Bandgap
- Ho₃GaS₆: 3.03 eV
- BaCu₃GaS₄: 2.2 eV
- Ga1.4In0.6O3: 3.98 eV
- Cu0.735Ga0.71Ge0.285S2: 2.11 eV
- RbGaGeS₄: 3.26 eV
- Na₂Ga₂SnS₆: 2.29 eV
- Ge0.969Ga0.026Mo0.005O2: 4.6 eV
- (Al0.11Ga0.89)2O3: 4.88 eV
- lithium gallium nitride (Li₃GaN₂): 4.15 eV
- BGGS: 3.26 eV